According to lab measurements, Ba2NiTeO6 (R-3m, polycrystal, 300 K) has a highest zone-centre phonon of 752 cm⁻¹.
According to lab measurements, C6H10N4O6S (P-1) has a highest zone-centre phonon of 3120 cm⁻¹.
According to lab measurements, Ge (P63/mmc, 4-layer polytype, powder) has a highest zone-centre phonon of 299 cm⁻¹.
In the laboratory, AgGaS2 (I-42d) shows a highest zone-centre phonon of 368 cm⁻¹.